(TaSe4)2I (E_g = 0.26 eV) is a narrow-gap material.

HgI has a band gap of 2.37 eV.